The band gap is 3.5 eV in Ni(HO)₂, against 3.25 eV in C₁₄H₈S₂.